Reported measurements

Cu3Au (Pm-3m): Temperature at which the long-period antiphase superlattice Cu3Au II (period 18 cells) first appears in equilibrium on heating L12 (Pm-3m) Cu3Au I, i.e. the lower limit of the I + II two-phase field, in a gold-rich alloy with 31.6 at.% Au | measured | value 320 degC
LaOF (R-3m, powder): Temperature of the reversible transition of LaOF from rhombohedral R-3m (stable below) to the cubic fluorite-type form (stable above) at ambient pressure; O and F are presumed disordered in the cubic form, which X-rays could not tell from ordered F-43m | measured | value 495 degC